It takes 0.28 eV to lift an electron across the forbidden gap of YMoB4.

PrNi2B2C is a metal ($E_g$ = 0 eV).

For Rh7B3, the forbidden gap is zero.

What is the forbidden gap of AlBMo? It has none, as it is a metal.

The forbidden gap in SrB4O7 amounts to about 10.33 eV.

YB2Ru3 has no forbidden gap: it is a metal.